Gap
- Pb2V2Se2O11: 2.39 eV
- PbS0.5Se0.5: 0.33 eV
- Pb5S2I6: 1.8 eV
- Pb0.4Ca0.3Sr0.3MoO4: 3.4 eV
- Pb0.93Sn0.07Te: 0.16 eV
- RbPb2Br5: 3.51 eV